Experimental results

compound & method & Néel temperature [K] \\
\hline
BiMnVO5 (P-1, roughly, by magnetic susceptibility and heat capacity) & experiment & 12 \\
AlPtYb (Pnma) & experiment & 5.9 \\
USiPd (Pnma, from susceptibility and heat capacity) & experiment & 33 \\
Gd3Sn3Au7 (P63/m) & experiment & 13 \\
Sm2Sn2O7 (Fd-3m, from the heat capacity, on a polycrystal) & experiment & 0.44 \\
Ba2Co9O14 (R-3m, roughly) & experiment & 40 \\
Cr3Se4 (C2/m) & experiment & 82 \\
CrF2 (P21/c, by neutron diffraction, on a powder) & experiment & 49 \\
CeSiI (P-3m1, roughly, from the magnetic susceptibility, on a single crystal) & experiment & 7 \\
Ba3PrRu2O9 (P63/mmc, of the Pr moments, by magnetic susceptibility and specific heat, for Pr) & experiment & 10 \\
MnCuAs (P4/nmm, from the magnetic susceptibility, on a polycrystal) & experiment & 507 \\
Co10Ge3O16 (R-3m, with a slight distortion of the structure, by magnetometry and heat capacity, on a polycrystal) & experiment & 203 \\
ErBi (Fm-3m, roughly, by heat capacity, on a single crystal) & experiment & 3.6 \\
NdNiC2 (Amm2, of the Nd moments, by ac magnetic susceptibility, on a polycrystal, for Nd) & experiment & 17 \\
VP2O7 (C2/c, from the ³¹P NMR relaxation rate, on a polycrystal) & experiment & 1.9 \\
CsVCl3 (P63/mmc, by neutron scattering) & experiment & 14 \\